Reported measurements

OsSe2 (Pa-3, powder, 298 K) by measurement -> formation enthalpy -136 kJ/mol
TiB2 (P6/mmm, 298 K) by measurement -> formation enthalpy -294 kJ/mol
Ag2SO3 (P21/c) by measurement -> formation enthalpy -491 kJ/mol